The accepted value for the band gap of Ag0.5Ga0.5Ge0.5Se2 is around 1.86 eV. The conduction band of RbAgSe4 lies 1.58 eV above its valence band. The band gap of BaMo6Se8 is 0 eV, as it is metallic. For Cs2ZnSn3Se8, Eg = 2.12 eV. Ga2Se3 (sphalerite)'s band gap is around 1.98 eV. Cu2ZnSnS1.84Se2.16's band gap is 1.27 eV.